The gap in NaSbTe₂ amounts to 0.47 eV. Pb₇Sb₈S₁₉ is a semiconductor. Its gap is approximately 1.4 eV. Mg₃Sb₂ possesses a gap of around 0.82 eV. The gap of Cu2.95SbSe4 (0.29 eV) is narrower than that of Mg(SbO₃)₂ (4.05 eV). For Cs3Bi1.2Sb0.8Br9, the gap is 2.47 eV.